The valence and conduction bands of AlP are separated by 2.45 eV. Gd₃Al₅O₁₂'s band gap is approximately 5.87 eV. It takes approximately 8.9 eV to lift an electron across the band gap of Be₃Al₂Si₆O₁₈. For Au₅Al₂, the band gap is zero. It takes 8.7 eV to lift an electron across the band gap of Mg₃Al₂Si₃O₁₂. ZrAl₂ has a band gap of 0 eV. It is a metal. It takes about 3.1 eV to lift an electron across the band gap of Al₂Se₃. Cu1.1Al0.9Se1.9 ($E_g$ = 2.61 eV) is a semiconductor. It takes around 7.0 eV to lift an electron across the band gap of Lu₃Al₅O₁₂. FeGa2.466Al0.534 ($E_g$ = 0.35 eV) is a narrow-gap material.